Reported measurements

formula	unit cell (experimental)
TaPbSe2 (P-6m2)	a = 3.44 Å, c = 9.35 Å, 23.96 Å³ per atom
Zr2InC (P63/mmc, powder)	c = 14.91 Å
CaSiO3 (P-1)	13.26 Å³ per atom
BaHo2O4 (Pnma, powder, orthorhombic Pnam, Pnam setting, 0.2 K)	a = 10.386 Å, b = 12.085 Å, c = 3.448 Å
Ge0.931Sn0.069 (Fd-3m, 58 nm)	a = 5.717 Å
CaP3 (P-1)	a = 5.59 Å, b = 5.618 Å, c = 5.665 Å
Ac2O3 (P-3m1)	a = 4.08 Å, c = 6.3 Å, 18.16 Å³ per atom
KVS2O9 (P212121)	a = 4.953 Å, b = 8.696 Å, c = 16.27 Å, 13.48 Å³ per atom
SmCuS2 (P21/c)	19.29 Å³ per atom
K7TaAs4 (Pmn21)	a = 10.173 Å, b = 9.155 Å, c = 8.305 Å
SrBPO5 (P3221)	a = 6.885 Å
LuAl3 (Pm-3m, powder)	a = 4.187 Å
C8H13NO3 (P-1, 120 K)	a = 5.078 Å, b = 8.653 Å, c = 10.78 Å
ReRh2 (P63/mmc)	a = 2.722 Å, c = 4.35 Å
In0.9Sn1.968Pd9.132 (Pm-3m)	a = 3.994 Å
NaAlI4 (Pnma)	a = 15.051 Å, b = 8.13 Å, c = 8.098 Å, 41.29 Å³ per atom
As2O3 (P21/c, 298 K)	16.34 Å³ per atom
ThFe2SiC (Cmcm)	b = 10.806 Å
Ni0.76Mo0.24 (Fm-3m)	a = 3.626 Å
Tl4HgI6 (P4/mnc)	a = 9.446 Å, c = 9.26 Å, 37.56 Å³ per atom
Eu(AlSi)2 (P-3m1, 298 K)	a = 4.178 Å, c = 7.249 Å
Tl2AgI3 (R-3)	a = 10.443 Å, c = 19.935 Å, 34.87 Å³ per atom
YBaCo4O7 (Pna21, orthorhombic Pbn2_1, Pbn2_1 setting)	a = 6.3 Å, b = 10.95 Å, c = 10.19 Å
Mn3Pd5 (Cmmm)	b = 8.072 Å
CsFe2Se3 (Cmcm, powder, 300 K)	a = 9.843 Å
Ba3V2O8 (R-3m)	a = 5.791 Å, c = 21.321 Å, 15.88 Å³ per atom
Er2Be2GeO7 (P-421m)	a = 7.38 Å, c = 4.786 Å, 10.86 Å³ per atom
Al3Sc0.79Zr0.21 (Pm-3m)	a = 4.095 Å
TlCuHfS3 (Cmcm)	a = 3.694 Å, b = 14.03 Å, c = 9.75 Å
Sm2Fe15Co2 (R-3m)	a = 8.548 Å, c = 12.443 Å
Tm2Fe3Si5 (P4/mnc, powder, tetragonal Sc2Fe3Si5-type)	a = 10.371 Å, c = 5.403 Å
MgTiO3 (R-3)	a = 5.054 Å, c = 13.898 Å, 10.25 Å³ per atom